The bandgap of RbPb2Cl5 (4.83 eV) is narrower than that of KZn2BO3Cl2 (6.39 eV). For Cs3Sb1.86Bi0.14Cl9, E_g = 2.88 eV. It takes about 3.9 eV to lift an electron across the bandgap of Cs2SnCl6. CuTe2Cl's bandgap is 1.2 eV. Gd2CCl2 is a narrow-gap material. Its bandgap is around 0.39 eV. CsBa2GeS4Cl's bandgap is approximately 3.33 eV. With a bandgap of 2.07 eV, Cs3Bi2I6Cl3 is a semiconductor. The bandgap of PbCl2 is approximately 4.88 eV. The conduction band of Sr2ZnO2Cl2 lies approximately 3.66 eV above its valence band.